MgTi(NiSb)2 is a narrow-gap material. Its bandgap is approximately 0.22 eV. Na2MgPb is a metal (E_g = 0 eV). The bandgap of Mg3Sb1.2Bi0.8 (0.24 eV) is narrower than that of Ba2Mg(BO2)6 (6.97 eV). Cd3Mg is a metallic conductor, and has no bandgap. Mg2Si exhibits a bandgap of approximately 0.78 eV. The valence and conduction bands of Mg(SbO3)2 are separated by 4.05 eV. The valence and conduction bands of MgSe are separated by approximately 4.05 eV. For Cu2MgSnS4, E_g = 1.6 eV. For MgO, E_g = 7.8 eV.